Some typical values of the band gap are 5.1 eV for yttrium orthotantalate (YTaO4), 0 eV for TaBe12, 0 eV for tantalum(III) nitride (TaN), 1.24 eV for TaCuS3, 0 eV for CrTa3S6 and 3.27 eV for terbium orthochromite.